compound, source, value [at.% Sn]
"NbAl3 (I4/mmm, polycrystal): Sn content remaining dissolved in NbAl3 (Sn on Al sites, in at.% of all atoms, +/- 0.1) beside Nb2Al and Nb5Sn2Al after 300 h at 900 degC, down from 1.7 at.% as cast. It approximates the solubility at 900 degC; the alloy was close to but not fully at equilibrium", measured, 0.3